Band gap
- Cs3Bi1.34Sb0.66Br9: 2.49 eV
- Cs3Bi2Br4.48Cl4.52: 2.78 eV
- Cs2NaLa0.995Ce0.005Br6: 5.95 eV
- cesium hexabromoplatinate(IV): 1.88 eV
- BaBrI: 5.58 eV
- naphthalene (C10H8): 5.0 eV
- KCdCO3F: 5.11 eV
- C8H22N2O20: 4.01 eV
- tantalum hemicarbide: 0 eV
- C16H24Br2Cl2CuN2: 2.09 eV